What is the bandgap of K2Cr3As3? It has none, as it is a metal. For Na0.2K0.8AsSe2, the bandgap is approximately 2.07 eV. The bandgap of NaAsSe2 is 1.87 eV. How wide is the bandgap in CoAs2? It's approximately 0.35 eV. AlAs is a semiconductor whose bandgap is about 2.16 eV. Cs3BAs2's bandgap is approximately 1.8 eV.